{"formula": "K2SO3 (P-3m1)", "source": "experimental", "unit cell": "a = 5.915 Å, c = 6.968 Å"}
{"formula": "CoO (Fm-3m, film)", "source": "experimental", "unit cell": "a = 4.254 Å"}